Laboratory data

## Sr2CrOsO6 (R-3, powder, for Cr, 2 K)
Measured results
ordered moment: 2.03 μB

## K2Ni2(SO4)3 (P213, cubic langbeinite, for Ni, 0.7 K)
Measured results
ordered moment: 2.44 μB

## Li2CuO2 (Immm, at 2 K, by neutron diffraction, on a single crystal, for O)
Measured results
ordered moment: 0.11 μB

## CoC2(SN)2 (C2/m, at 1.5 K, by neutron diffraction, on a powder, for Co)
Measured results
ordered moment: 3.02 μB

## NiMnSb (F-43m, for Mn)
Measured results
ordered moment: 3.85 μB

## YVO3 (Pnma, at 10 K, by neutron diffraction, on a single crystal, for V)
Measured results
ordered moment: 1.72 μB

## BaMnO3 (P63/mmc, powder, for Mn, 1.7 K)
Measured results
ordered moment: 1.31 μB

## KAgF3 (Pnma, powder, orthorhombic distorted perovskite, for Ag, 2 K)
Measured results
ordered moment: 0.47 μB

## MnB2 (P6/mmm, by neutron diffraction, for Mn)
Measured results
ordered moment: 2.6 μB

## Li2VSiO5 (P4/nmm, powder, for V, 1.5 K)
Measured results
ordered moment: 0.55 μB

## CuMnO2 (P-1, powder, triclinic, magnetically ordered, for Mn)
Measured results
ordered moment: 3.05 μB

## MnAu2 (I4/mmm, for Mn)
Measured results
ordered moment: 3.5 μB

## Ca2FeClO3 (P4/nmm, powder, for Fe, 4 K)
Measured results
ordered moment: 3.89 μB

## ScFeGe (P-62m, at 4 K, by neutron diffraction, on a single crystal, for Fe)
Measured results
ordered moment: 0.53 μB

## Sr2CuO3 (Immm, orthorhombic chain cuprate, for Cu)
Measured results
ordered moment: 0.06 μB

## In0.65Fe0.35Sb (F-43m, zinc blende, for Fe, 10 K)
Measured results
ordered moment: 3.2 μB

## NaMnFeF6 (P321, powder, for Mn, 2 K)
Measured results
ordered moment: 4.7 μB

## SrRu2O6 (P-31m, roughly, for Ru)
Measured results
ordered moment: 1.4 μB

## NiS (P63/mmc, powder, for Ni, 4.2 K)
Measured results
ordered moment: 1.66 μB

## Ce3TiSb5 (P63/mcm, powder, for Ce, 1.5 K)
Measured results
ordered moment: 2.15 μB

## Cr2Ge2Te6 (R-3, layered van der Waals crystal, ferromagnetic, for Cr, 10 K)
Measured results
ordered moment: 3 μB

## UBi2 (P4/nmm, for U)
Measured results
ordered moment: 2.1 μB

## BaFe2S2.5Se0.5 (Cmcm, orthorhombic Cmcm spin ladder, for Fe, 6 K)
Measured results
ordered moment: 1.4 μB

## Ba2CoO4 (P21/c, at 5 K, by neutron diffraction, on a single crystal, for Co)
Measured results
ordered moment: 2.69 μB